CsSn0.66Ge0.34Br3
Bandgap: 1.9 eV

Cs₂SnAs₂Se₉
Bandgap: 1.45 eV

Sn₃Se₅S
Bandgap: 1.41 eV

Ba3Sn0.87Bi2.13Se8
Bandgap: 0.79 eV